Bandgap
- Y3Al5O12: 6.5 eV
- KSrCO3F: 6.36 eV
- LaBi2ClO4: 2.79 eV
- Cu3O4V: 1.17 eV